Table 3. Forbidden gap of some solids
Material	Eg (eV)
Cu₆PS₅Br	2.2
Ag₃CuS₂	1.05
copper cadmium germanium selenide (Cu₂CdGeSe₄)	1.2
BaCeCuS₃	1.8
Cs₄CuSb₂Cl₁₂	1.0
CuGa0.95In0.05Se2	1.65
Cu1.96Zn0.99Ge0.28Si0.74Se4	1.86
LiCu₃TiTe₄	1.34
CuTe₂Cl	1.2
Ba₂Cd₂Cu₂S₅	2.21